- AlBMo (Cmcm, polycrystal, 298 to 1573 K): linear thermal expansion coefficient (measured) 9.5 10⁻⁶/K
- MoB2 (R-3m, powder, along c, 300 K): linear thermal expansion coefficient (measured) 6.8 10⁻⁶/K
- TaC (Fm-3m, polycrystal, 98.3% dense, 298 to 2273 K): linear thermal expansion coefficient (measured) 7.08 10⁻⁶/K
- Co0.3Zn0.7O (Fm-3m, 298 K): linear thermal expansion coefficient (measured) 11 10⁻⁶/K